Some typical values of the band gap are 2.04 eV for Cu1.97Zn0.98Ge0.09Si0.93Se4, 0.35 eV for chromium disilicide (CrSi2), 3.27 eV for Na2In2SiS6, 0 eV for Tm2Fe3Si5, 2.4 eV for silicon(IV) selenide (SiSe2), 2.0 eV for silicon triboride, 3.52 eV for Cu6Si6O18, 2.5 eV for Y4Si3S12, 0 eV for CaGaSi and 3.0 eV for SiC (α).